NpPt₃ has no band gap: it is a metal.

LaPt₂ has a band gap of 0 eV. It is a metal.

PtTi₃ is metallic, so its band gap is 0 eV.

UPt₄Ge₁₂ has no band gap: it is a metal.

Pt₃Te₄ is a metallic conductor, and has no band gap.

What is the band gap of UPt₂Sn? It has none, as it is a metal.